E_g(iron diphosphide) = 0.37 eV. InAs0.76P0.24 is a semiconductor whose band gap is 0.61 eV. Zirconium ruthenium phosphide is a metal (E_g = 0 eV). It takes around 0.4 eV to lift an electron across the band gap of cobalt phosphosulphide.